KHfCuSe3 is a semiconductor with a band gap of 1.3 eV. E_g(KSrCO3F) = 6.36 eV.